With a band gap of 1.25 eV, InSe is a semiconductor. The band gap of Cu1.97Zn0.98Ge0.09Si0.93Se4 is approximately 2.04 eV.